The gap of Cu3Cd2In3S8 is 1.43 eV. Take the gap of Cu2S (chalcocite) to be 1.2 eV. With a gap of around 2.44 eV, CsCuPSe3 is a semiconductor. Consider CuNb3O8, which has a gap of around 1.3 eV.